The valence and conduction bands of Cu2ZnSn0.8Si0.2Se4 are separated by 1.3 eV. Consider Se (hexagonal), which has an energy gap of 1.8 eV. Ba2As2S4.8Se0.2 is a semiconductor. Its energy gap is approximately 1.92 eV. CrSbSe3 is a semiconductor. Its energy gap is around 0.7 eV.